| Material | Band gap (eV) |
|---|---|
| Sr(ZnSb)₂ | 0.27 |
| Bi0.3Sb1.7Te3 | 0.2 |
| Sm₄GaSbS₉ | 2.23 |
| CeSbSe₂O | 0.6 |